LaIrGe3 is a metal (E_g = 0 eV). LaFe2As2 has no bandgap: it is a metal. It takes about 5.3 eV to lift an electron across the bandgap of LaBr3. For LaRu2P2, the bandgap is zero. LaCoGe3 is a metal, with no bandgap. For LaRuSn3, the bandgap is zero.